When GaN (P63mc, (0001) face, load 0.5 N) is measured, the Vickers hardness is 10.2 GPa.
Researchers measured B12S (R-3m, polycrystal) and found that its Vickers hardness is 33 GPa.
Researchers measured Gd3Ga5O12 (Ia-3d) and found that its Vickers hardness is 13.2 GPa.
Researchers measured Hf0.159Mo0.841 (Im-3m, load 9.81 N, 300 K) and found that its Vickers hardness is 5.65 GPa.
When KH2PO4 (I-42d) is measured, the Vickers hardness is 1.63 GPa.
Researchers measured Be3Al2(SiO3)6 (P6/mcc) and found that its Vickers hardness is 13.7 GPa.
Researchers measured CuAgS (Cmcm, load 0.245 N) and found that its Vickers hardness is 0.686 GPa.
When VB2 (P6/mmm) is measured, the Vickers hardness is 25.8 GPa.